CrTaO4 (P42/mnm, UV-vis diffuse reflectance) | measured | band gap 2.82 eV
GaTe0.65Se0.35 (C2/m, optical absorption and photoluminescence) | measured | band gap 1.8 eV
Cu3PSe4 (Pmn21, powder, diffuse reflectance, 295 K) | measured | band gap 1.4 eV
Ga0.5In0.5P (F-43m, disordered zincblende alloy, photoluminescence, 300 K) | measured | band gap 1.91 eV
Cu0.8Ag0.2In5S8 (Fd-3m, photoresponse edge of a surface barrier, 300 K) | measured | band gap 1.34 eV
Gd2SeO2 (P-3m1, powder) | measured | band gap 3.6 eV
Ti0.9375V0.0625O2 (I41/amd, diffuse reflectance, 295 K) | measured | band gap 2.91 eV
Ti0.949Mg0.051O2 (I41/amd, nanostructure, diffuse reflectance) | measured | band gap 3.08 eV
WTe2 (Pmn21, monolayer, 1T' monolayer, ARPES) | measured | band gap 0.06 eV
Cu2ZnSnSe4 (I-4, film, kesterite, photoluminescence excitation, 4.2 K) | measured | band gap 1.06 eV
Ge0.58Sn0.42S (Pnma, nanostructure, diffuse reflectance) | measured | band gap 1.35 eV
InSe (P63/mmc, optical absorption, 300 K) | measured | band gap 1.27 eV
PrCrO3 (Pnma, powder, diffuse reflectance) | measured | band gap 3.2 eV
Al0.38Ga0.62N (P63mc, optical absorption) | measured | band gap 4.36 eV
TePb (Fm-3m, film, 10 nm, Room-temperature photoluminescence peak, 300 K) | measured | band gap 0.43 eV
Cr2CdSe4 (Fd-3m, 20 K) | measured | band gap 1.16 eV